Laboratory data

Li0.31Mg0.69 (Im-3m, 295 K) was studied experimentally, and its linear thermal expansion coefficient equals 39 10⁻⁶/K.
Ti0.775Nb0.225 (Cmcm, orthorhombic alpha'' martensite, along c, 323 to 483 K) was studied experimentally, and its linear thermal expansion coefficient equals 24.4 10⁻⁶/K.
UNiGeH (P63/mmc, powder, along c, 300 K) was studied experimentally, and its linear thermal expansion coefficient equals 24 10⁻⁶/K.
Ti5Si3C0.85 (P63/mcm, along c, 298 to 873 K) was studied experimentally, and its linear thermal expansion coefficient equals 17.9 10⁻⁶/K.